Laboratory data

Researchers measured NaAs3H2O9 (P-1) and found that its unit cell is 11.6 Å³ per atom.

Researchers measured UPt4Ge12 (Im-3, 300 K) and found that its unit cell is a = 8.59 Å.

Researchers measured PrSi2Ru (P21/m) and found that its unit cell is a = 4.47 Å, b = 4.06 Å, c = 8.27 Å.

When HC4NCl2O2 (P21/c, 298 K) is measured, the unit cell is 14.9 Å³ per atom.

Researchers measured TeO3 (R-3c, powder) and found that its unit cell is a = 4.9 Å, c = 13.03 Å.

When Er5Si4 (Pnma) is measured, the unit cell is a = 7.28 Å, b = 14.36 Å, c = 7.59 Å, 22.1 Å³ per atom.

Researchers measured KCl0.5Br0.5 (Fm-3m) and found that its unit cell is a = 6.45 Å.

Researchers measured NdHSe (P63/mmc) and found that its unit cell is c = 7.89 Å.

Researchers measured CuMoH8C2N2O4 (P21/c, 303 K) and found that its unit cell is 9.5 Å³ per atom.

Researchers measured TiN4O12 (P21/c) and found that its unit cell is 13.2 Å³ per atom.

When Co2C5SO5 (P21/c) is measured, the unit cell is 15.8 Å³ per atom.

Researchers measured TaP (I41md) and found that its unit cell is a = 3.32 Å, c = 11.33 Å.